Table 1. Band gap of some solids
Material	E_g (eV)
CuBS2	3.61
Re7B3	0
tricobalt boride	0
Zn4B6O13	5.8
magnesium heptaboride (MgB7)	1.9
zirconium monoboride	0
B6Si	0.5
boron trisulfide	3.7
B12As2	3.47
NaB3P2S10	3.42